CaSiN2 (orthorhombic) exhibits a band gap of around 4.16 eV.

What is the band gap of Ca3Ge13Rh4? It has none, as it is a metal.

The conduction band of Sr2CaWO6 lies about 3.6 eV above its valence band.

How wide is the band gap in Ca2NiOsO6? It's 0.33 eV.